It takes 2.55 eV to lift an electron across the band gap of PbBiO2Cl. The band gap of Ti3Bi is 0 eV, as it is metallic.